YPd₂B₂C is a metal ($E_g$ = 0 eV).

La0.75Y0.25 is a metal ($E_g$ = 0 eV).

YBi is metallic, so its gap is 0 eV.

YMoB₄'s gap is about 0.28 eV.